LuFe2O4 is a semiconductor whose forbidden gap is 0.5 eV.

VAl(TeO4)2 and Sr5Ta4O15 have forbidden gaps of 2.9 and 4.75 eV, respectively.

Take the forbidden gap of CsGeB3O7 to be 5.76 eV.

Cu3LiSn2O6's forbidden gap is 2.2 eV.

Bi2InNbO7's forbidden gap is 2.7 eV.